Table 8. Band gap of some solids
Material	E_g (eV)
Na₄SnSe₄	2.17
Pb2.2Sn0.8O4	2.5
ZnSnP₂ (chalcopyrite)	1.66
Cs₂Sn₂S₆	2.44